Experimental results

Q: What electronic permittivity has been measured for BeTe (F-43m)?
A: 6.9.

Task: give the experimental result for Pb0.66Sn0.34Se (Fm-3m, 300 K).
Answer: electronic permittivity 26.5

Q: What electronic permittivity has been measured for Cu2BaSnS4 (P31, film, trigonal P31)?
A: 4.8.

Q: What electronic permittivity has been measured for GaN (P63mc, film, wurtzite, along c, 300 K)?
A: 5.28.

Task: give the experimental result for LaSrGaO4 (I4/mmm, tetragonal K2NiF4 type, along c, 10 K).
Answer: electronic permittivity 4.05

Q: What electronic permittivity has been measured for CsBr (Pm-3m)?
A: 2.83.

Task: give the experimental result for AlN (P63mc, film, along c).
Answer: electronic permittivity 4

Q: What electronic permittivity has been measured for BN (P63/mmc, hexagonal (hBN), in the basal plane)?
A: 4.95.

Task: give the experimental result for CuGa5Se8 (I-42m, tetragonal ordered vacancy compound, 300 K).
Answer: electronic permittivity 7

Q: What electronic permittivity has been measured for Ga0.51In0.49P (F-43m, zincblende alloy, 300 K)?
A: 9.43.

Q: What electronic permittivity has been measured for TbMnO3 (Pnma, orthorhombic distorted perovskite, along b)?
A: 5.37.

Q: What electronic permittivity has been measured for HgS (P3121, cinnabar (trigonal alpha-HgS), along c)?
A: 8.4.